compound	unit cell (measured)
EuOs4Sb12 (Im-3)	a = 9.319 Å
PH13C5O3 (P21/c, 100 K)	8.98 Å³ per atom
BaZrS3 (Pnma)	a = 7.06 Å, b = 9.981 Å, c = 7.025 Å
SnHg2Se4 (I-4)	a = 5.777 Å, c = 11.557 Å, 27.55 Å³ per atom
Cs2AgBiBr6 (Fm-3m, film)	a = 11.26 Å
Pr3Co13B2 (P6/mmm)	a = 5.067 Å
MnSi (P213)	a = 4.556 Å, 11.82 Å³ per atom
RbUClO3 (P21/m, 296 K)	20.88 Å³ per atom
Ce12InPt7 (I4/mcm)	a = 12.102 Å, c = 14.542 Å, 26.62 Å³ per atom
K4V6Te3O24 (R-3c, 293 K)	a = 9.707 Å, c = 42.701 Å, 15.70 Å³ per atom
VSnRh2 (Fm-3m)	a = 6.192 Å, 14.84 Å³ per atom
C5H14ClN3 (P21/c, 120 K)	a = 6.969 Å